Consider Bi2O2(BO2(OH)), which has a band gap of 2.85 eV.

KSr4B3O9 (E_g = 3.91 eV) is a wide-gap material.

What is the band gap of B4Ir4Tm? It has none, as it is a metal.

UIr3B2 has no band gap: it is a metal.

CeB2Rh2C has a band gap of 0 eV. It is a metal.

YNi2B2C is a metal (E_g = 0 eV).